Silver subfluoride (Ag2F) is a metal, with no band gap.

CsAgPSe3's band gap is 2.55 eV.

Ag2SrGeS4 has a 1.73 eV band gap.

Eg(Ag3AuTe2) = 0.58 eV.